Table 4. Band gap of some solids
Material	E_g (eV)
Cu2ZnSn0.5Ge0.5S4	1.94
Pb0.97Sn0.03Se	0.24
CuCrSnSe4	0.5
Ni3Sn4	0